Li2Pd3B is a metallic conductor, and has no gap. What is the gap of Pd5B2? It has none, as it is a metal. The gap of Pd3Sn2 is 0 eV, as it is metallic. Pd2Sn is metallic, so its gap is 0 eV. BaPd(SeO3)2 is a semiconductor. Its gap is 2.15 eV. What is the gap of SrPd2As2? It has none, as it is a metal. The gap of Pd2YSn is 0 eV, as it is metallic. BaPd2As2 is a metal (Eg = 0 eV). What is the gap of PdSbSe? It has none, as it is a metal. PdTl2 is a metal, with no gap.